| Material | E_g (eV) |
|---|---|
| K2Zn3S4 | 3.7 |
| KInSnS4 | 2.3 |
| K2EuSiSe5 | 2.0 |
| K(NiSe)2 | 0 |
| K2Ag2GeSe4 | 2.0 |
| KSbS2 | 1.67 |
| Cs1.96K0.04AgBiBr6 | 1.75 |
| KSb5S8 | 1.82 |
| KBiSe2 (alloy) | 0.84 |
| K4GeSe4 | 2.46 |